Some typical values of the band gap are 0.27 eV for FeSb2Te, 3.6 eV for Fe2B2O5, 0 eV for CaFe4Sb12 and 0 eV for FeGa5U.